CaI2 is an insulator with a band gap of about 6.0 eV.

VI3 is a semiconductor. Its band gap is 0.7 eV.

BiOBr0.125I0.875 possesses a band gap of around 1.75 eV.

BiBr0.5I0.5 ($E_g$ = 0.1 eV) is a narrow-gap material.